Experimental results

[lab-measured] ZnO (P63mc, wurtzite (B4) to rocksalt (B1)): B4 to B1 starting pressure, pure ZnO: value = 9.5 GPa
[lab-measured] ZrGeO4 (I41/a, powder): Zero-pressure isothermal bulk modulus, -V dP/dV, from an equation-of-state fit to the volume compression of the scheelite phase up to 20.7 GPa, with dB/dP = 4.5: value = 238 GPa
[lab-measured] WTe2 (Pmn21, powder, orthorhombic Td to monoclinic 1T'): Td to 1T' transition, first appearance of 1T' diffraction signal on compression: value = 4 GPa
[lab-measured] TePb (Fm-3m): Pressure above which PbTe, a narrow-gap semiconductor in the rocksalt structure, is a metal with no band gap in the CsCl-type (Pm-3m) structure: value = 15 GPa
[lab-measured] SnO2 (P42/mnm, powder): Pressure of the second-order transition of SnO2 from rutile to the CaCl2-type (Pnnm) phase on hydrostatic compression, from the pressure dependence of the spontaneous strain; Pnnm is the form found above this pressure: value = 11.8 GPa
[lab-measured] YVO4 (I41/amd, zircon): zircon to scheelite: value = 7.4 GPa
[lab-measured] InSe (C2/m, powder): Zero-pressure bulk modulus B0 = -V dP/dV from the fall of volume under pressure (V0 = 207 A^3, B0' = 5.4), from one equation of state for monoclinic InSe and the tetragonal phase it continuously becomes near 19 GPa: value = 44 GPa
[lab-measured] GeSb4Te7 (P-3m1, ambient trigonal phase to first high-pressure phase): ambient phase to SC I phase, onset of superconductivity and resistance jump on compression: value = 11 GPa
[lab-measured] Xe (P63/mmc, 295 K): Approximate pressure at which the gradual fcc-to-hcp transition of Xe is complete (hcp volume fraction about 100%) on compression at room temperature: value = 80 GPa
[lab-measured] Co (Fm-3m, 298 K): Shear elastic constant c44 of cobalt in the hcp structure (hexagonal axes) at 298 K; fcc cobalt has c44 = 92 GPa in cubic axes: value = 75.5 GPa
[lab-measured] H2O (Pn-3m, ice-VII to ice-X): onset of continuous ice-VII to ice-X transition from 1H shift discontinuity: value = 73 GPa
[lab-measured] AlF3 (R-3c, powder, 295 K): Approximate pressure of an apparent isostructural change on compression, above which the a axis stiffens and the c axis starts to shorten (the space group stays R-3c up to 49 GPa): value = 12 GPa